Band gap
- BiOCl: 3.22 eV
- CeO2: 3.2 eV
- BaSn(PO4)2: 3.65 eV
- Al0.2Ga1.8O3: 4.79 eV
- LaRhO3: 1.6 eV
- Y0.667Cu3Ti4O12: 1.8 eV
- Sr0.95La0.05TiO3: 3.02 eV
- CoTa2O6: 3.22 eV
- DyOBr: 5.41 eV
- YTaN2O: 2.1 eV